Laboratory data

CdBiS2Br (C2/m, 293.15 K) | lab-measured | unit cell c = 9.584 Å
Cs2Mo2O7 (P21/c, 293 K) | lab-measured | unit cell 19.39 Å³ per atom
TlTmSe2 (R-3m, powder) | lab-measured | unit cell a = 4.092 Å
Mg3P2O8 (P21/c, 296 K) | lab-measured | unit cell 12.24 Å³ per atom
Eu3B6Rh8 (Fmmm) | lab-measured | unit cell a = 5.537 Å, b = 9.847 Å, c = 17.099 Å, 13.71 Å³ per atom
BaHI3O9 (P21/c, 296 K) | lab-measured | unit cell 15.30 Å³ per atom
Tb2AlFeO6 (Pnma) | lab-measured | unit cell a = 5.475 Å, b = 7.538 Å, c = 5.286 Å
C12H6BrO3 (P-1, 200 K) | lab-measured | unit cell 11.56 Å³ per atom